MgDy2S4 has a 2.38 eV band gap. Dy2O2Bi is a metal, with no band gap. Dysprosium bismuthide is metallic, so its band gap is 0 eV. Dysprosium is metallic, so its band gap is 0 eV. For dysprosium oxide chloride (DyOCl), the band gap is around 5.72 eV. Ba2DySbO6 is a wide-gap material with a band gap of 4.52 eV.